Cu2BaSnSe3S possesses a band gap of about 1.55 eV. The band gap of Ba3NaN is 0 eV, as it is metallic. How wide is the band gap in Cu2BaSiSe4? It's around 2.62 eV. Eg(BaV2SeO8) = 2.13 eV.